| Compound | Band gap (eV) |
|---|---|
| PbTe0.5Se0.35S0.15 | 0.33 |
| KSnAsS5 | 2.11 |
| Ba3Fe2O5Cu2S2 | 1.03 |
| WS2 | 1.35 |